Lanthanum molybdenum sulfide (LaMo₆S₈) has no energy gap: it is a metal. Lanthanum is a metallic conductor, and has no energy gap. The energy gap of LaNi₉Si₄ is 0 eV, as it is metallic. The energy gap of lanthanum orthotellurate (La₂TeO₆) is 4.3 eV. LaNi₂Ge₂ is a metal (E_g = 0 eV). LaSbSe₂O has a 1.0 eV energy gap.